Band gap
- NaTePO₅: 3.83 eV
- Pr₂TeO₆: 3.7 eV
- europium monotelluride: 2.0 eV
- Bi₂Te₂S: 0.22 eV
- AgTe: 0.73 eV
- Zn₃Ga₂Te₆: 1.53 eV